B20H26O (C2/c) by measurement -> unit cell 9.03 Å³ per atom
Tb5Pt2In4 (Pbam, polycrystal, 295 K) by measurement -> unit cell a = 18.122 Å, b = 8.014 Å, c = 3.65 Å
H3CN2O (C2/c, 295 K) by measurement -> unit cell 7.43 Å³ per atom
SrAl2H2 (P-3m1) by measurement -> unit cell a = 4.525 Å, c = 4.721 Å, 16.75 Å³ per atom
Co2MnSi (Fm-3m, L2_1 Heusler) by measurement -> unit cell a = 5.654 Å
HfGa2Fe (Pnma) by measurement -> unit cell a = 9.901 Å, b = 8.409 Å, c = 8.934 Å, 15.50 Å³ per atom
CuC2O3N9H9Cl2 (P-1, 296 K) by measurement -> unit cell 11.00 Å³ per atom
CuH5C2IN (C2/c, 90 K) by measurement -> unit cell 12.16 Å³ per atom
BaAg2 (Imma, 293 K) by measurement -> unit cell a = 4.951 Å, b = 8.043 Å, c = 8.436 Å, 27.99 Å³ per atom
MnI2 (P-3m1) by measurement -> unit cell a = 4.16 Å
SnS2O6F2 (P21/c) by measurement -> unit cell 14.92 Å³ per atom
Sn (Fd-3m, 90 K) by measurement -> unit cell a = 6.483 Å
PbS (Fm-3m, 200 K) by measurement -> unit cell a = 5.924 Å, 25.98 Å³ per atom
Hf4.1Fe0.9P (P4/mcc) by measurement -> unit cell a = 6.418 Å
PBr2N (Pnma) by measurement -> unit cell a = 14.463 Å, b = 13.41 Å, c = 6.601 Å, 26.67 Å³ per atom
ZrMnP (Pnma, orthorhombic TiNiSi-type, Pnma setting, 293 K) by measurement -> unit cell a = 6.417 Å, b = 3.652 Å, c = 7.506 Å
ZnO (P63mc, film) by measurement -> unit cell a = 3.255 Å, c = 5.204 Å
Li4P2O7 (P21/c) by measurement -> unit cell 10.96 Å³ per atom
Rb2O2 (Immm) by measurement -> unit cell b = 5.983 Å
Ga9Rh2 (Pc) by measurement -> unit cell 16.40 Å³ per atom
Ba2MnTeO6 (Fm-3m, 100 K) by measurement -> unit cell a = 8.211 Å, 13.84 Å³ per atom
Zn0.3886Cd0.6114S (P63mc) by measurement -> unit cell c = 6.539 Å
H10PbC6I4N2 (Pc, 293 K) by measurement -> unit cell 17.38 Å³ per atom
NiO (Fm-3m, rock salt) by measurement -> unit cell a = 4.176 Å